Table 9. Forbidden gap of some solids
Material	Eg (eV)
tungsten monoboride	0
Mo0.91W0.09Te2	0.98
Rb0.25WO3	0
Sr2WO5	4.0
W2Zr	0
NaBiMoWO8	3.24